Going from PbBi2Nb2O9 to NbO2F, the band gap rises from 2.88 eV to 3.2 eV.

Nb3Sn2 has no band gap: it is a metal.

Lu3NbO7 possesses a band gap of approximately 3.8 eV.

The band gap of NbRuSi is 0 eV, as it is metallic.

The valence and conduction bands of YNbO4 are separated by approximately 4.4 eV.